RbTaGeS5
Band gap: 1.92 eV

KTaO3 (perovskite)
Band gap: 3.57 eV

CsTaN2
Band gap: 2.2 eV

RbWTaO6
Band gap: 3.8 eV

Ta2NiS5
Band gap: 0.27 eV

CaTaO2N
Band gap: 2.4 eV

LiNb0.75Ta0.25O3
Band gap: 4.1 eV

Ti75Ta25
Band gap: 0 eV

TaCuS3
Band gap: 1.24 eV

TaAl
Band gap: 0 eV